CuInS1.2Se0.8 exhibits a band gap of 1.16 eV.

What is the band gap of Ta₂Se? It has none, as it is a metal.

CuIn₅Se₈ is characterized by a band gap of 1.32 eV.

How wide is the band gap in Dy₄Ti(SeO)₄? It's 0.31 eV.